| Crystal | Band gap (eV) |
|---|---|
| Tl4Sn5S12 | 1.51 |
| CeSn3 | 0 |
| Ga2Sn2S5 | 2.14 |
| Li2SnS3 | 2.38 |
| Cu2ZnSnS1.84Se2.16 | 1.27 |
| Cu2ZnSn0.5Si0.5S4 | 1.7 |
| ErPd2Sn | 0 |
| CuGaSnSe4 | 1.42 |
| SnCu5 | 0 |
| RhSn2 | 0 |